## Li2MnO3 (C2/m, powder, monoclinic layered, 300 K)
Experimental results
highest zone-centre phonon: 603 cm⁻¹

## LaNbO4 (C2/c, powder, monoclinic fergusonite, 300 K)
Experimental results
highest zone-centre phonon: 803.4 cm⁻¹

## WSi2 (I4/mmm, film)
Experimental results
highest zone-centre phonon: 450 cm⁻¹

## K2Si4O9 (P-1, powder)
Experimental results
highest zone-centre phonon: 1154 cm⁻¹

## La2(WO4)3 (C2/c, powder, alpha, modulated scheelite-type, 300 K)
Experimental results
highest zone-centre phonon: 950 cm⁻¹

## LaCoO3 (R-3c)
Experimental results
highest zone-centre phonon: 677 cm⁻¹

## CrBr3 (R-3, rhombohedral BiI3 type)
Experimental results
highest zone-centre phonon: 278 cm⁻¹

## K3SbS4 (Cmc21, powder)
Experimental results
highest zone-centre phonon: 390 cm⁻¹

## BaSnO3 (Pm-3m, powder, cubic perovskite)
Experimental results
highest zone-centre phonon: 640 cm⁻¹

## Sr2Fe0.97Te0.89O6 (C2/m, 295 K)
Experimental results
highest zone-centre phonon: 745 cm⁻¹

## Na0.83Ca0.14Sc0.87Fe0.07Mn0.04Al0.01Ti0.01Si2O6 (C2/c)
Experimental results
highest zone-centre phonon: 1094 cm⁻¹

## Si(Bi3O5)4 (I23, 90 K)
Experimental results
highest zone-centre phonon: 822 cm⁻¹